K₂EuSiSe₅ is a semiconductor whose bandgap is 2.0 eV.

It takes around 3.4 eV to lift an electron across the bandgap of K₂ZnSe₂.

The bandgap in K₃GeS₃(OH)(H₂O) amounts to 3.7 eV.

KBiO₃ exhibits a bandgap of around 2.04 eV.